| Compound | Band gap (eV) |
|---|---|
| LaCl3 | 7.0 |
| La2O2SO4 | 5.3 |